What is the band gap of Mn2Ga? It has none, as it is a metal. The conduction band of MnO2 (β) lies approximately 0.26 eV above its valence band. The valence and conduction bands of lithium manganate are separated by 1.2 eV. What is the band gap of BiMnVO5? It is approximately 1.8 eV.